Laboratory data

## Ir (Fm-3m)
Experimental results
superconducting temperature: 0.112 K

## SrPb3 (Pm-3m, by heat capacity, on a polycrystal)
Experimental results
superconducting temperature: 2 K

## ThPb3 (Pm-3m)
Experimental results
superconducting temperature: 5.55 K

## KC8 (Fddd)
Experimental results
superconducting temperature: 0.14 K

## CuTe2 (Pa-3, roughly, by transport and specific heat, on a single crystal)
Experimental results
superconducting temperature: 1.3 K

## PtSbS (P213, from the onset of zero resistance, on a polycrystal)
Experimental results
superconducting temperature: 0.15 K

## NbO (Pm-3m, by specific heat)
Experimental results
superconducting temperature: 1.61 K

## YPd2Sn (Fm-3m)
Experimental results
superconducting temperature: 4.9 K

## TmNi2B2C (I4/mmm)
Experimental results
superconducting temperature: 11 K

## NbS2 (P63/mmc, from the electrical resistivity, on a single crystal)
Experimental results
superconducting temperature: 6.1 K

## BeAu (P213, by electrical resistivity, on a polycrystal)
Experimental results
superconducting temperature: 3.2 K

## Nb3Au (Pm-3n)
Experimental results
superconducting temperature: 11.5 K

## LaOs4Sb12 (Im-3)
Experimental results
superconducting temperature: 0.74 K

## Ta (Im-3m)
Experimental results
superconducting temperature: 4.47 K

## Mo (Im-3m)
Experimental results
superconducting temperature: 0.92 K

## KOs2O6 (Fd-3m, by heat-relaxation calorimetry, on a single crystal)
Experimental results
superconducting temperature: 9.6 K

## Nb3Ga (Pm-3n, roughly)
Experimental results
superconducting temperature: 20.3 K

## YIn3 (Pm-3m, by heat capacity, on a single crystal)
Experimental results
superconducting temperature: 0.825 K

## LaNiPO (P4/nmm)
Experimental results
superconducting temperature: 4.3 K

## CuRh2S4 (Fd-3m)
Experimental results
superconducting temperature: 4.7 K

## CuCo2S4 (Fd-3m, by resistivity, susceptibility and heat capacity, on a polycrystal)
Experimental results
superconducting temperature: 4.2 K

## ThPt2B2C (I4/mmm, at the onset, by electrical resistance and magnetisation, on a polycrystal)
Experimental results
superconducting temperature: 6.5 K

## Pb (Fm-3m, roughly)
Experimental results
superconducting temperature: 7.2 K

## TaSnS2 (P63/mmc, by electrical resistivity, on a single crystal)
Experimental results
superconducting temperature: 3 K

## SrPtAs (P63/mmc, by magnetisation, on a polycrystal)
Experimental results
superconducting temperature: 2.4 K

## La3S4 (I-43d, by two different methods)
Experimental results
superconducting temperature: 8.25 K

## Ga (C2/c, from the heat capacity, on a sample frozen from supercooled liquid)
Experimental results
superconducting temperature: 6.04 K

## La3Se4 (I-43d, roughly, by point-contact Andreev reflection spectroscopy, on a polycrystal)
Experimental results
superconducting temperature: 8 K

## Mo8Ga41 (R-3, by magnetic susceptibility and resistivity, on a single crystal)
Experimental results
superconducting temperature: 9.8 K

## U6Ni (I4/mcm)
Experimental results
superconducting temperature: 0.33 K

## BaRh2P2 (I4/mmm, by resistivity and heat capacity, on single crystals)
Experimental results
superconducting temperature: 1 K

## In2Bi (P63/mmc, by SQUID magnetometry, on a single crystal)
Experimental results
superconducting temperature: 5.9 K